CeFe2Al10
Band gap: 0.06 eV

Fe2Mo3O8
Band gap: 1.0 eV